The accepted value for the band gap of La2Co2Se2O3 is about 1.4 eV. GeS0.39Se0.61 is characterized by a band gap of approximately 1.33 eV. Cu3AsSe4 (I-42m) possesses a band gap of 0.88 eV. With a band gap of 1.86 eV, Cu1.96Zn0.99Ge0.28Si0.74Se4 is a semiconductor. SnS0.4Se1.6 is known to have a band gap of about 1.41 eV. K2ZnSe2 is a wide-gap material with a band gap of 3.4 eV. The band gap of Zn5CdSe6 is 2.43 eV. Cu2MnSnSe4 is a semiconductor with a band gap of 0.88 eV. CuGa3Se5 is characterized by a band gap of approximately 1.82 eV. For HfS0.8Se1.2, the band gap is 1.54 eV.